Q: What melting point has been measured for Na0.35K0.65AsSe2 (Cc)?
A: 589 K.

Task: give the experimental result for HfO2 (Fm-3m).
Answer: melting point 3083 K

Task: give the experimental result for C6H11AsF6N2 (P21/c).
Answer: melting point 326 K

Task: give the experimental result for AsF5 (P63/mmc).
Answer: melting point 193 K